| Crystal | Bandgap (eV) |
|---|---|
| Cu₂ZnSiS₄ | 3.04 |
| Ca₂ZnN₂ | 1.6 |